Lithium magnesium nitride is characterized by a band gap of 3.3 eV. Cu(NCS)₂ is known to have a band gap of about 1.3 eV.